Measured properties

compound	formation enthalpy (measured) [kJ/mol]
La5Sb3 (P63/mcm, 300 K)	-854
RhGa3 (P42/mnm, powder)	-180
Ag7AsSe6 (P213, powder, 298 K)	-200
Ba(BrO3)2 (C2/c)	-753